Values from experiment

## K3TeH (Pm-3m, powder)
Experimental results
unit cell: a = 5.359 Å

## CeSiRh2 (Cmcm)
Experimental results
unit cell: a = 4.041 Å, b = 17.73 Å, c = 4.067 Å, 18.22 Å³ per atom